With a forbidden gap of around 2.8 eV, cesium trichlorostannate (CsSnCl₃) is a semiconductor.

CuHgSCl's forbidden gap is 1.52 eV.

It takes around 1.89 eV to lift an electron across the forbidden gap of NbS₂Cl₂.

Take the forbidden gap of Pb₄SCl₆ to be 2.5 eV.

Consider cadmium(II) chloride (CdCl₂), which has a forbidden gap of about 6.4 eV.

RbPb₂Cl₅ possesses a forbidden gap of 4.83 eV.